Some typical values of the band-gap energy are 3.38 eV for silver orthomolybdate (Ag2MoO4) and 3.97 eV for Sr0.98Ba0.02SnO3.